Laboratory data

CrNiO4 (Cmcm, powder, 4.2 K): Apparent ordered spin S per Co atom (moment is about 2S Bohr magnetons) in antiferromagnetic CoCrO4, the end member with all Ni replaced by Co (x = 1), at 4.2 K; larger than S = 0.64 per Ni atom in NiCrO4 in the same study | experimental | value 1.2 spin S (dimensionless)